Band gap
- RbBe₂BO₃F₂: 8.18 eV
- RbPbPSe₄: 2.07 eV